Rb2Cr3As3
Band-gap energy: 0 eV

Rb2TeI6
Band-gap energy: 1.43 eV